Al₄SiC₄
Forbidden gap: 2.5 eV

AlAs
Forbidden gap: 2.16 eV

Nb₂AlC
Forbidden gap: 0 eV

FeGa2.634Al0.366
Forbidden gap: 0.4 eV

Al₂Ru
Forbidden gap: 0.3 eV

AgAlSnSe₄
Forbidden gap: 1.85 eV